Some typical values of the band gap are 1.66 eV for gallium monotelluride (GaTe), 0 eV for GaZr₂, 0.58 eV for Ga0.878In0.122As0.113Sb0.887, 3.03 eV for ZnGeGaN₃, 0.13 eV for GaNb₄S₈, 1.9 eV for GaInP₂, 1.96 eV for Ga0.997B0.003Se, 1.65 eV for CuGa0.95In0.05Se2, 3.0 eV for Cu0.11Li0.89GaO2 and 1.98 eV for Ga₂Se₃ (sphalerite).